VN is a metal (E_g = 0 eV).

Take the bandgap of Mg₂PN₃ to be approximately 5.0 eV.

Nb₄N₃ is a metallic conductor, and has no bandgap.

The bandgap in C₂H₈CdI₂N₄S₂ amounts to 3.83 eV.

It takes around 3.1 eV to lift an electron across the bandgap of Li0.1Zn0.9Ge1.1Ga0.9N3.

Another example is Zr₃N₄ (I-43d), with a bandgap of about 1.6 eV.